Experiments find that MoPbO4 (I41/a) has an elastic constant C12 of 63 GPa.
Experiments find that Ti0.615V0.385 (Im-3m, 298 K) has an elastic constant C12 of 100 GPa.
Experiment gives KF (Fm-3m, 300 K) an elastic constant C12 of 15 GPa.
Experiments find that Sr(NO3)2 (Pa-3, 298 K) has an elastic constant C12 of 29 GPa.
Experiments find that Ca0.96Na0.02Mg0.93Fe0.03Cr0.02Si2O6 (C2/c, 298 K) has an elastic constant C12 of 79 GPa.
Experiment gives YVO4 (I41/amd) an elastic constant C12 of 49 GPa.
Experiments find that Sc (P63/mmc, 295 K) has an elastic constant C12 of 40 GPa.
Experiment gives Fe0.71Ni0.29 (Fm-3m) an elastic constant C12 of 89 GPa.
Experiments find that Tl (P63/mmc, 300 K) has an elastic constant C12 of 35 GPa.
Experiments find that ZnO (P63mc, 300 K) has an elastic constant C12 of 121 GPa.
Experiment gives VSi2 (P6422) an elastic constant C12 of 51 GPa.
Experiments find that YNi2B2C (I4/mmm, 300 K) has an elastic constant C12 of 157 GPa.
Experiment gives ZnWO4 (P2/c) an elastic constant C12 of 109 GPa.
Experiments find that Mo (Im-3m, body-centered cubic) has an elastic constant C12 of 163 GPa.
Experiment gives Ta0.785W0.215 (Im-3m, 298 K) an elastic constant C12 of 170 GPa.
Experiment gives SiO2 (P3121) an elastic constant C12 of 7 GPa.